CsMg0.25W1.75O6 has a forbidden gap of around 3.5 eV. AgMg3 is a metal ($E_g$ = 0 eV). With a forbidden gap of approximately 3.18 eV, Li2Mg2Ge2S6 is a wide-gap material. Cd0.45Mg0.55Se is a semiconductor with a forbidden gap of about 2.82 eV.